Researchers measured TiCl4 (P21/c, relative to liquid TiCl₄, below room temperature, by solid-state NMR, for Ti) and found that its NMR chemical shift is 5 ppm.
When CaCO3 (R-3c, relative to tetramethylsilane, by solid-state NMR, on calcite in carbonated calcium silicates, for C) is measured, the NMR chemical shift is 169 ppm.